Table 9. Band gap of some solids
Material	$E_g$ (eV)
TlInGe2Se6	2.38
Cu0.645Ga0.615Ge0.38S2	2.28
Ge8Sb2Te11	0.58
CdGeAs2	0.53
La2Rh3Ge5	0
Tl2GeTe5	0.17